| compound | unit cell, measured |
|---|---|
| La0.479Y0.521 (R-3m, 9-layer polytype) | a = 3.699 Å, c = 26.7 Å |
| Cu3Ag (Fm-3m, 299 K) | a = 3.759 Å |
| RbCeSe2 (R-3m, 153 K) | a = 4.387 Å, c = 23.656 Å, 32.86 Å³ per atom |
| RbCNO (I4/mcm) | a = 6.35 Å, c = 7.38 Å |
| SrZn2 (Imma) | a = 4.779 Å, b = 7.795 Å, c = 7.82 Å, 24.28 Å³ per atom |
| Gd3Sb5O12 (I-43m) | a = 11.036 Å, 16.80 Å³ per atom |
| C7BrF4N (Pna21, 180 K) | a = 14.674 Å, b = 8.28 Å, c = 6.137 Å |
| Ge (Fd-3m, diamond) | a = 5.657 Å |
| HfC (Fm-3m) | a = 4.637 Å |
| LiCu2Ga (Fm-3m, powder, full Heusler, Cu2MnAl-type) | a = 5.862 Å |
| YbMnGe (P-62m) | a = 6.91 Å, c = 4.174 Å, 19.18 Å³ per atom |
| CaBPO5 (P3121, powder) | a = 6.684 Å, c = 6.616 Å |
| Lu2Mo3Si4 (Pnma, 295 K) | a = 6.645 Å, b = 12.782 Å, c = 6.872 Å |
| C9H6S2 (P-1, 90 K) | 11.48 Å³ per atom |
| SnPd2 (Pnma) | a = 5.65 Å, b = 4.31 Å, c = 8.12 Å |
| Na3MoCl6 (P-31c, 293 K) | a = 6.871 Å, c = 12.253 Å, 25.05 Å³ per atom |
| Na2NiPO4F (P21/c, 293 K) | 11.46 Å³ per atom |
| Gd0.1Bi0.9FeO3 (R3c) | a = 5.598 Å, c = 13.723 Å |
| La3SbO7 (Cmcm, powder) | c = 7.74 Å |
| LaNi5 (P6/mmm) | a = 5.012 Å, c = 3.976 Å, 14.42 Å³ per atom |
| CsTb2Ag3Se5 (Cmcm) | a = 4.278 Å, b = 15.429 Å, c = 17.426 Å, 26.14 Å³ per atom |
| In2PO5 (P-1) | a = 5.22 Å, b = 6.322 Å, c = 6.789 Å |
| Tl2SeO4 (Pnma) | a = 7.939 Å, b = 6.084 Å, c = 10.965 Å, 18.91 Å³ per atom |
| CePdAl3 (Cmcm, orthorhombic, 300 K) | b = 10.402 Å, c = 5.972 Å |